Values from experiment

Measurements on HfPbO3 (Pbam) yield a unit cell of a = 5.858 Å, b = 11.722 Å, c = 8.225 Å, 14.12 Å³ per atom.
By experiment, one obtains for Al4InN5 (P63mc, 45 nm) a unit cell of a = 3.193 Å.
By experiment, one obtains for LiC6N4 (P2/c, 20 K) a unit cell of 15.15 Å³ per atom.
Measurements on Cu3Sb0.92Sn0.08Se3.75S0.25 (I-42m, tetragonal permingeatite) yield a unit cell of a = 5.636 Å, c = 11.219 Å.
Measurements on H18PdC6N2Cl4 (P-1, 298 K) yield a unit cell of 10.49 Å³ per atom.
By experiment, one obtains for C9H10AgNO2 (P21, 292 K) a unit cell of 9.79 Å³ per atom.
By experiment, one obtains for C12H7Br3O (P-1, 293 K) a unit cell of 13.87 Å³ per atom.
Measurements on Na2Ni2C6H4O14 (P21/c, monoclinic, 120 K) yield a unit cell of a = 5.814 Å, b = 15.647 Å, c = 6.836 Å.
Measurements on BaAsPt (P-6m2, 100 K) yield a unit cell of a = 4.308 Å, c = 4.761 Å.
Measurements on Ba3B3Pb2ClO9 (C2221, 296 K) yield a unit cell of a = 10.471 Å, b = 14.438 Å, c = 7.945 Å, 16.68 Å³ per atom.
By experiment, one obtains for U(BO3)2 (C2/c) a unit cell of a = 12.504 Å, b = 4.183 Å, c = 10.453 Å.
By experiment, one obtains for TlAgI2 (I4/mcm) a unit cell of a = 8.34 Å, c = 7.66 Å, 33.30 Å³ per atom.